The valence and conduction bands of BiCuSO are separated by 1.07 eV. NaBi(WO4)2 is characterized by an energy gap of 3.47 eV. $E_g$(Bi2CrO6) = 2.05 eV. Bi(BO2)3 is a wide-gap material whose energy gap is 4.55 eV. $E_g$(KBiP2S6) = 2.3 eV. $E_g$(MgBi2O6) = 1.8 eV.